NiMn is metallic, so its band gap is 0 eV.

Take the band gap of lithium nickel oxide (LiNiO₂) to be around 0.4 eV.

YNiGe₃ is a metal, with no band gap.

The conduction band of nickel phosphorus triselenide (NiPSe₃) lies about 1.2 eV above its valence band.